SbI3
Bandgap: 2.3 eV

CsI
Bandgap: 6.2 eV

IrI3
Bandgap: 1.49 eV

BiI0.3Br0.7
Bandgap: 0.2 eV

LuI3
Bandgap: 4.2 eV

AgIO3
Bandgap: 3.4 eV

Sn2SbS1.5Se0.5I3
Bandgap: 1.55 eV

Sn2SbSe2I3
Bandgap: 1.22 eV

C24H56BiI9N4
Bandgap: 1.58 eV

LiI
Bandgap: 6.1 eV